Measured properties

composition, source, melting point [K]
ZrNi2Sn (Fm-3m), experimental, 1742
Hf0.941Zr0.059 (Im-3m), experimental, 2471
Al2Dy (Fd-3m), experimental, 1773
SnS (Cmcm), experimental, 1163
AlNi (Pm-3m), experimental, 1955
B5H9 (I4mm), experimental, 226
TaB2 (P6/mmm), experimental, 3473
C6Cl6 (P21/c), experimental, 502
GeS2 (P21/c), experimental, 1113
AlP (F-43m), experimental, 2803
Na3SbS4 (I-43m), experimental, 894
CrB2 (P6/mmm), experimental, 2443